SnS1.76Se0.24 has a 1.95 eV band gap. Going from HgCr2S4 to NaB3P2S10, the band gap rises from 1.4 eV to 3.42 eV. Li2ZnGeS4 has a 4.07 eV band gap.